| Material | Eg (eV) |
|---|---|
| Mg3Sb1.5Bi0.5 | 0.28 |
| MgZn2 | 0 |
| MgBi2O6 | 1.8 |
| strontium magnesium tungstate (Sr2MgWO6) | 3.6 |
| CeMg | 0 |
| InMg3 | 0 |